NdMo₆Se₈ has no energy gap: it is a metal. The energy gap of NdO is 0 eV, as it is metallic. Rb₇NbAs₄'s energy gap is around 1.8 eV. NbC has no energy gap: it is a metal.